The band gap of NaBi3O4Cl2 is 3.04 eV. For Na8Pb2(Ge2S6)2, the band gap is 2.43 eV. The conduction band of Na4MgGe2Se6 lies 2.53 eV above its valence band. NaGe3P3 has a band gap of around 2.06 eV. Na2SrGeS4 is a wide-gap material whose band gap is around 3.8 eV. NaInS0.5Se1.5 is characterized by a band gap of approximately 2.48 eV.